Experimental results

BiV0.99Mo0.01O4 (C2/c, doped, monoclinic clinobisvanite) | lab-measured | unit cell b = 11.7 Å
Ca2CuBr2O2 (I4/mmm) | lab-measured | unit cell a = 3.875 Å, c = 17.264 Å, 18.52 Å³ per atom
Ir0.85Re0.15 (Fm-3m) | lab-measured | unit cell a = 3.847 Å
YNi2P2 (I4/mmm, powder) | lab-measured | unit cell a = 3.859 Å, c = 9.332 Å
PrCrO3 (Pnma, powder, 300 K) | lab-measured | unit cell a = 5.479 Å, b = 7.718 Å, c = 5.453 Å
PrInNi2 (Pmma, 295 K) | lab-measured | unit cell a = 5.214 Å, b = 4.107 Å, c = 7.127 Å
Tb2O3 (I213) | lab-measured | unit cell a = 10.7 Å, 15.31 Å³ per atom
ErPt2 (Fd-3m) | lab-measured | unit cell a = 7.575 Å, 18.11 Å³ per atom
Dy5Ir2Bi (I4/mcm) | lab-measured | unit cell a = 7.675 Å, c = 13.689 Å
SrSe (Fm-3m, powder) | lab-measured | unit cell a = 6.236 Å
Ta1.6Zr0.4C0.963 (P-3m1) | lab-measured | unit cell c = 4.96 Å
C10H4N2S2 (P21/c, 293 K) | lab-measured | unit cell a = 3.908 Å, b = 9.883 Å, c = 12.009 Å
Ga3Cl7 (Pna21) | lab-measured | unit cell a = 11.818 Å, b = 8.897 Å, c = 10.575 Å, 27.80 Å³ per atom
CuH8C6N6O6 (P21/c, 293 K) | lab-measured | unit cell 10.24 Å³ per atom
Cs2ReCl6 (Fm-3m, powder, 290 K) | lab-measured | unit cell a = 10.258 Å
MgO (Fm-3m) | lab-measured | unit cell a = 4.208 Å